Band gap
- Pr2Rh3Ge5: 0 eV
- CaGe3: 0 eV
- Cu2CdGeS4: 2.05 eV
- Ag2BaGeS4: 2.12 eV
- Ge(BiTe2)2: 0.2 eV
- Lu(FeGe)2: 0 eV